What is the gap of Ag2BaGeS4? It is 2.12 eV.

Take the gap of Cs2BiAgBr6 to be 2.19 eV.

The gap of Ag2Nb4O11 is about 3.1 eV.

How wide is the gap in AgIO4? It's approximately 1.69 eV.

For Cs1.96K0.04AgBiBr6, $E_g$ = 1.75 eV.

The gap of AgNbO3 is 2.8 eV.